Gap
- Mn2Au: 0 eV
- Mn(SbO2)2: 2.65 eV
- manganous oxide: 3.6 eV
- manganese chromite: 2.5 eV